Values from experiment

Q: What unit cell has been measured for SrNi2P2H4O10 (C2/m, 296 K)?
A: 9.52 Å³ per atom.

Q: What unit cell has been measured for Ba0.75Sr0.25SnO3 (Pm-3m)?
A: a = 4.112 Å.

Task: give the experimental result for CsSnBr2Cl (Pm-3m).
Answer: unit cell a = 5.74 Å

Q: What unit cell has been measured for K7Bi2B15PbO30 (R32, 296 K)?
A: a = 13.331 Å, c = 14.91 Å, 13.91 Å³ per atom.